formula, source, value [A]
"K2SnCl6 (P4/mnc): Measured lattice constant along the fourfold axis (c; the source's table calls it b) of the unchanged tetragonal P4/mnc phase, stable between about 255 and 262 K", measured, 9.98
"GaAs (F-43m, film): End point at x = 1 (hypothetical zincblende GaBi) of the straight line fitted to the strain-free lattice constant of GaAs1-xBix measured for x up to 0.194; the lattice expands as Bi replaces As (uncertainty 0.05 A)", measured, 6.33
"ZnS (F-43m, film): Nearest-neighbour Se-Zn bond length around Se on the S site in zinc-blende ZnS0.68Se0.32 (uncertainty 0.01 A; 2.45 A in pure ZnSe in the same study)", measured, 2.43
"Li3P (P63/mmc, powder): Lattice constant a of hexagonal Li3P compressed to 1.54 GPa (the source compares it with an earlier ambient-pressure value of 4.2730 A)", measured, 4.21
"Bi2TeSe2 (R-3m, powder): lattice constant c (hexagonal axes) of the R-3m phase compressed to 6.8 GPa (29.1356 A at 0.4 GPa)", measured, 27.749
"CaMoO4 (I41/a): Lattice constant c of scheelite CaMoO4 under a hydrostatic pressure of 1.30 GPa, down from 11.425 A at ambient pressure", measured, 11.365
"AgHgSI (Pmma, 293 K): Hg(2)-halogen distance (four equal bonds) at the Br-substituted I(1) site in AgHgS(I0.75Br0.25), averaged over that site's 54% I and 46% Br", measured, 3.3986